The forbidden gap of NaInSnS4 is about 2.4 eV.

Consider Na2BaSnS4, which has a forbidden gap of around 3.27 eV.

Na2MgPb has a forbidden gap of 0 eV. It is a metal.

How wide is the forbidden gap in Na3In2P3? It's 1.27 eV.

NaBiMoWO8 has a forbidden gap of about 3.24 eV.

For NaMo6S8, the forbidden gap is zero.